PrFe4P12 has an energy gap of 0 eV. It is a metal. ZnGeP2 has an energy gap of 2.2 eV. It takes about 3.46 eV to lift an electron across the energy gap of ScV0.5P0.5O4. Consider UFe4P12, which has an energy gap of 0.05 eV. For Cd3As1.32P0.68, the energy gap is 0.23 eV. YRu4P12 is a metal, with no energy gap.